LaTaO2N is a semiconductor with a forbidden gap of 1.9 eV. With a forbidden gap of about 3.6 eV, tricalcium tungstate is a wide-gap material. Lithia (Li2O) has a wider forbidden gap (8.0 eV) than Cu3O4V (1.17 eV). K3GeS3(OH)(H2O) is a wide-gap material with a forbidden gap of 3.7 eV. BaTi(PO4)2 (E_g = 3.8 eV) is a wide-gap material. Another example is manganous oxide (MnO), with a forbidden gap of 3.6 eV. Lu0.5Yb0.5VO4 possesses a forbidden gap of approximately 3.66 eV. La3TaO7 has a forbidden gap of 4.6 eV. The accepted value for the forbidden gap of BiOIO3 is around 3.2 eV.